OsZrP
Forbidden gap: 0 eV

TlBiP₂Se₆
Forbidden gap: 1.23 eV